Laboratory data

| formula | bulk modulus [GPa], measured |
|---|---|
| Cr2GeC (P63/mmc) | 182 |
| NbCr2 (Fd-3m) | 229.4 |
| Fe2SiO4 (Fd-3m, powder) | 197 |
| MgAl2O4 (Fd-3m, 293 K) | 197.4 |